Copper disulphide (CuS2) is metallic, so its forbidden gap is 0 eV. For KInSnS4, Eg = 2.3 eV.